Consider C (diamond), which has an energy gap of 5.47 eV. C14H14N2O2 (E_g = 2.5 eV) is a semiconductor. It takes about 5.1 eV to lift an electron across the energy gap of C4H10N2O4. The energy gap of YNiBC is 0 eV, as it is metallic.